Values from experiment

Experiments find that PtBiSe (P213) has a unit cell of a = 6.42 Å.

Experiments find that Ba2B5HO10 (P21/c, 293 K) has a unit cell of 11.64 Å³ per atom.

Experiments find that BaBiTe2.95Se0.05 (P212121, orthorhombic BaBiSe3 type) has a unit cell of a = 4.61 Å, b = 17.029 Å, c = 18.279 Å.

Experiments find that SmMn7O12 (C2/m, powder, 100 K) has a unit cell of c = 7.484 Å.

Experiment gives ErI3 (R-3, powder) a unit cell of c = 20.78 Å.

Experiment gives Al(VS2)4 (F-43m, powder) a unit cell of a = 9.656 Å.

Experiment gives CuH8C4N2O6 (P21/c, 298 K) a unit cell of 10.68 Å³ per atom.

Experiment gives Ba2Mg3Al (P63/mmc, 293 K) a unit cell of a = 6.289 Å, c = 20.605 Å, 29.41 Å³ per atom.